ZnAg is metallic, so its band gap is 0 eV.

ZrCo2Zn20 has no band gap: it is a metal.

The accepted value for the band gap of K2ZnTe2 is about 3.0 eV.

The band gap of Zn2In2S5 (2.62 eV) is narrower than that of AgZnPS4 (2.76 eV).

K2ZnSe2 possesses a band gap of around 3.4 eV.